Experimental results

formula & method & ordered moment [μB] \\
\hline
ErFe6Ga6 (I4/mmm, for Fe, 2 K) & experiment & 1.9 \\
Nd2NaRuO6 (P21/c, at 4 K, by neutron diffraction, on a powder, for Ru) & experiment & 1.6 \\
LuMnO3 (P63cm, powder, for Mn, 10 K) & experiment & 3.3 \\
TiMnO3 (R-3, powder, for Mn, 5 K) & experiment & 4.5 \\
N2SeU2 (P-3m1, at 4 K, by neutron diffraction, for U) & experiment & 2.3 \\
CoSiTb (P4/nmm, at 2 K, by neutron diffraction, on a powder, for Tb) & experiment & 8.1 \\
RbVI3 (P63cm, at a low temperature, by neutron scattering, for V) & experiment & 1.4 \\
Cr2F5 (C2/c, powder, for Cr, 2 K) & experiment & 3.6 \\
AlVCo2 (Pm-3m, 18 nm, for Co, 20 K) & experiment & 0.69 \\
CsMnP (P4/nmm, powder, for Mn, 5 K) & experiment & 3.5 \\
Gd2Rh3Ga (R-3m, polycrystal, for Gd, 3 K) & experiment & 7 \\
NaCu2O2 (Pnma, on the magnetic Cu²⁺ site, by neutron diffraction, for Cu) & experiment & 0.56 \\
ErAgSb2 (P4/nmm, powder, for Er) & experiment & 7.5 \\
Ni(AsO3)2 (P-31m, for Ni) & experiment & 2.1 \\
SrGd2O4 (Pnma, powder, for Gd, 1.6 K) & experiment & 6.8 \\
Sc(Al2Fe)4 (I4/mmm, for Fe, 8 K) & experiment & 1.2 \\